Cu₆GeWSe₈ and CuAlTe₂ have forbidden gaps of 1.59 and 2.06 eV, respectively.

The forbidden gap of Cu₃YS₃ is 1.78 eV.

Cu2.03Zn1.04Ge0.66Si0.31Se4 is known to have a forbidden gap of 1.47 eV.